| composition | unit cell, measured |
|---|---|
| ScCoGe (Pnma, powder) | a = 6.482 Å |
| MnRh (Pm-3m) | a = 3.051 Å, 14.20 Å³ per atom |
| NbP (I41md, powder, non-centrosymmetric tetragonal, 300 K) | a = 3.335 Å, c = 11.379 Å |
| Co11CuO16 (Fd-3m) | a = 8.099 Å |
| Er5Rh2In4 (Pbam, polycrystal, 295 K) | a = 7.926 Å, b = 17.978 Å |
| Rh0.5Sb0.5O2 (P42/mnm) | a = 4.619 Å, c = 3.104 Å |
| ZnH9C5N3O3 (C2/c, 293 K) | 9.96 Å³ per atom |
| Cu2FeSnSe4 (I-42m) | c = 11.271 Å |
| N2H4O3 (P42, 123 K) | a = 7.98 Å, c = 9.78 Å, 8.65 Å³ per atom |
| TbAgGe (P-62m) | a = 7.122 Å, c = 4.122 Å, 20.12 Å³ per atom |
| H16C6BrN (P21/c, 173 K) | 9.20 Å³ per atom |
| Ca7CuPt2O12 (C2) | 12.37 Å³ per atom |
| Sr2AuN (Cmcm) | a = 3.79 Å, b = 19.005 Å, c = 5.244 Å, 23.61 Å³ per atom |
| CuCr2O4 (I41/amd, powder) | a = 6.033 Å, c = 7.796 Å |
| BaH5BrO3 (P4/nmm) | a = 4.557 Å, c = 11.718 Å, 12.17 Å³ per atom |
| LiSbO3 (R-3, powder) | c = 14.57 Å |
| Ba5Ta4O15 (P-3m1, 298 K) | a = 5.789 Å, c = 11.82 Å, 14.29 Å³ per atom |
| Cs4Zn2Sb2Se7 (P21/c, 279 K) | 33.35 Å³ per atom |
| Pd (Fm-3m, nanostructure) | a = 3.893 Å |
| B5H19C6N2O10 (P-1, 120 K) | 9.12 Å³ per atom |
| SmNi4Ga (P6/mmm, powder, hexagonal CaCu5 type, 300 K) | a = 4.965 Å, c = 4.046 Å |
| K2TiCl6 (Fm-3m) | a = 9.792 Å, 26.08 Å³ per atom |
| Y2TiNiO6 (Pnma, 293 K) | a = 5.604 Å |
| PrAl2Pd5 (I4/mmm) | c = 14.938 Å |
| C6H18O7N4S2 (P-1) | 8.77 Å³ per atom |
| FeH14N4Cl4O2 (P21/c) | 10.43 Å³ per atom |
| PbO (P4/nmm, 30 K) | a = 3.967 Å, c = 4.994 Å, 19.65 Å³ per atom |
| TmZrSb (I4/mmm, powder) | c = 15.997 Å |
| RhPb2 (I4/mcm, powder, 295 K) | a = 6.674 Å, c = 5.831 Å |
| HoHg (Pm-3m) | a = 3.66 Å, 24.51 Å³ per atom |
| C2O2NI (C2/c, 293 K) | 19.36 Å³ per atom |
| MgSn(BO3)2 (R-3) | a = 4.707 Å, c = 14.93 Å |